SrHgSnS4's bandgap is 2.72 eV.

The conduction band of Sr2ZnSn2OS6 lies 3.52 eV above its valence band.

SrPb3 has a bandgap of 0 eV. It is a metal.

Sr0.95Ti0.995Cu0.005O3 is characterized by a bandgap of around 3.3 eV.